Table 8. Forbidden gap of some solids
Material	$E_g$ (eV)
CsGaSnS4	3.02
Cu1.85Zn0.66Cd0.44SnS4.1	1.41
Na2ZnSnS4	3.1
CsInSnS4	2.92
Cs2SnI2Cl2	2.62
CsSn2Br5	3.3